Bi0.5Na0.5TiO3 is a wide-gap material. Its band gap is 3.3 eV.

The band gap of YIG (2.8 eV) is narrower than that of Ba5Ta4O15 (3.9 eV).

With a band gap of around 3.8 eV, tellurium(IV) oxide is a wide-gap material.

With a band gap of 3.5 eV, CsNbWO6 is a wide-gap material.

CsSc(SeO3)2 is characterized by a band gap of 5.2 eV.